| Compound | E_g (eV) |
|---|---|
| Ba2Bi3 | 0 |
| KBiSe2 (alloy) | 0.84 |
| BiOCl | 3.22 |
| DyBi | 0 |
| BiTaO4 | 2.7 |
| K0.5Bi0.5TiO3 | 3.01 |
| Bi2Te3 | 0.15 |
| Sb0.4Bi0.6SeI | 1.34 |
| Bi2MoO6 | 2.7 |
| Ge(BiTe2)2 | 0.2 |